{"formula": "Ba3Ti0.9Mo1.1O8.1 (R-3m)", "source": "experimental", "unit cell": "a = 5.95 Å, c = 21.26 Å"}
{"formula": "C10H7Br2NO2 (P-1, 120 K)", "source": "experimental", "unit cell": "11.9 Å³ per atom"}
{"formula": "WO3 (Pm-3m, powder)", "source": "experimental", "unit cell": "a = 3.77 Å"}
{"formula": "CuSnPd2 (Pmmm)", "source": "experimental", "unit cell": "b = 7.88 Å"}
{"formula": "H4C5S3O2 (P21/c, 223 K)", "source": "experimental", "unit cell": "12.9 Å³ per atom"}
{"formula": "UH6C6O6 (Pnnm, 300 K)", "source": "experimental", "unit cell": "a = 9.71 Å, b = 13.31 Å, c = 7.07 Å, 12.0 Å³ per atom"}
{"formula": "CdHg4Te5 (F-43m, 300 K)", "source": "experimental", "unit cell": "a = 6.46 Å"}
{"formula": "K2PtS2 (Immm)", "source": "experimental", "unit cell": "c = 9.37 Å"}
{"formula": "C16H8Cl3Cu2N4S4Se4 (P-1, 120 K)", "source": "experimental", "unit cell": "14.4 Å³ per atom"}
{"formula": "KNaSe (Pnma)", "source": "experimental", "unit cell": "a = 8.06 Å, b = 4.82 Å, c = 8.65 Å, 28.0 Å³ per atom"}
{"formula": "Co2AlO4 (Fd-3m)", "source": "experimental", "unit cell": "a = 8.09 Å"}
{"formula": "BaCrP2O7 (P-1)", "source": "experimental", "unit cell": "a = 5.38 Å, b = 7.27 Å, c = 7.59 Å"}
{"formula": "CsMoF6 (R-3, powder)", "source": "experimental", "unit cell": "c = 8.15 Å"}
{"formula": "MoSe2Cl12 (Fdd2)", "source": "experimental", "unit cell": "a = 11.54 Å, b = 12.68 Å, c = 21.47 Å, 26.2 Å³ per atom"}
{"formula": "Ca5P3O12F (P63/m)", "source": "experimental", "unit cell": "a = 9.4 Å, c = 6.88 Å, 12.5 Å³ per atom"}
{"formula": "EuAu5In (I4/mmm)", "source": "experimental", "unit cell": "a = 7.17 Å, c = 5.44 Å"}